Take the band gap of CeTi2O6 to be 2.7 eV.

Ti0.9532V0.0468O2 (E_g = 3.12 eV) is a wide-gap material.

MgTiO3 is a wide-gap material. Its band gap is 3.7 eV.

Take the band gap of Rb2TiCu2S4 to be around 2.19 eV.

LiCu3TiSe4 is a semiconductor with a band gap of about 1.86 eV.

TiNi2Al is a metallic conductor, and has no band gap.